Some typical values of the gap are 2.2 eV for SnS2, 3.17 eV for Na2In2GeS6, 4.1 eV for SrS, 2.2 eV for CuPS3, 0.6 eV for AgBi3S5 and 2.58 eV for Ho2S3.